BaZr0.999Bi0.001O3 has a 4.9 eV band gap.

Going from Ti4O7 to Sr2CoGe2S6O, the band gap rises from 0.25 eV to 2.77 eV.

The band gap in C18H14N2O2S2 amounts to approximately 2.46 eV.